Table 4. Band-gap energy of some solids
Material	$E_g$ (eV)
Th3As4	0.43
BaCr2As2	0
IrSi3As3	1.2
BaZn2As2	0.23